Consider CeTi2O6, which has a bandgap of approximately 2.7 eV.

For CeCoGe3, the bandgap is zero.

CeNiSi2 is metallic, so its bandgap is 0 eV.

Ce3Sb4Au3 is known to have a bandgap of 0.07 eV.